| Material | $E_g$ (eV) |
|---|---|
| Zn0.05Cd0.95S | 2.48 |
| ZnSe0.91Te0.09 | 2.42 |